Laboratory data

VH17C4S4O20F12 (P-1) by measurement -> unit cell 11.00 Å³ per atom